Measured properties

Measurements on Ag2HgS2 (P21/c) yield a unit cell of 20.3 Å³ per atom.
Measurements on K2Cd2S3O12 (P212121) yield a unit cell of a = 10.17 Å, b = 10.21 Å, c = 10.28 Å, 14.0 Å³ per atom.
Measurements on C3H3I (P-1, 226 K) yield a unit cell of 13.8 Å³ per atom.
By experiment, one obtains for DyPdBi (F-43m, powder, 300 K) a unit cell of a = 6.63 Å.
By experiment, one obtains for Nb0.80Pb0.20 (Im-3m, film) a unit cell of a = 3.35 Å.
By experiment, one obtains for AgH6C4N3 (Pna21, 143 K) a unit cell of a = 7.15 Å, b = 8.13 Å, c = 9.59 Å, 10.0 Å³ per atom.
By experiment, one obtains for K2Ag4Pd3N12O24 (P21/c) a unit cell of 14.2 Å³ per atom.
Measurements on SbAs5Pd16 (P-1) yield a unit cell of 15.1 Å³ per atom.
Measurements on Cr2NiS4 (C2/m, powder, 286 K) yield a unit cell of c = 5.9 Å.
By experiment, one obtains for Fe2RuSi (Fm-3m) a unit cell of a = 5.79 Å.
By experiment, one obtains for KEuPSe4 (P21/m) a unit cell of a = 6.85 Å, b = 6.95 Å, c = 9.04 Å.
By experiment, one obtains for Al0.74Zn0.26 (Fm-3m, 295 K) a unit cell of a = 4.03 Å.
Measurements on YTiFe11 (I4/mmm) yield a unit cell of a = 8.5 Å.
Measurements on C3H6P2O3 (Pmn21, 173 K) yield a unit cell of a = 8.39 Å, b = 5.78 Å, c = 6.42 Å, 11.1 Å³ per atom.
By experiment, one obtains for Nb3Rh0.98Pd0.02 (Pm-3n) a unit cell of a = 5.13 Å.
Measurements on CsUAs2O9 (P-1, 293 K) yield a unit cell of 17.0 Å³ per atom.
By experiment, one obtains for CuBH9C5NCl3O3 (Cc, 100 K) a unit cell of 11.4 Å³ per atom.
By experiment, one obtains for Li2TiS3 (Fm-3m, powder, cation-disordered rocksalt) a unit cell of a = 5.08 Å.
Measurements on Pb3O4 (Pbam, 200 K) yield a unit cell of a = 8.8 Å, b = 8.82 Å, c = 6.56 Å, 18.2 Å³ per atom.
Measurements on Mn3Pd20P6 (Fm-3m) yield a unit cell of a = 11.96 Å.
By experiment, one obtains for TiGe1.897Al0.103 (Fddd) a unit cell of a = 8.61 Å, b = 5.03 Å, c = 8.81 Å.
By experiment, one obtains for Rb2SnGe3O9 (P-3c1) a unit cell of a = 12.3 Å, c = 10.21 Å, 14.9 Å³ per atom.
By experiment, one obtains for Bi2Se3O10 (C2/c, 173 K) a unit cell of c = 8.04 Å.
Measurements on CaFeO2 (P4/mmm) yield a unit cell of a = 3.89 Å, c = 3.35 Å, 12.7 Å³ per atom.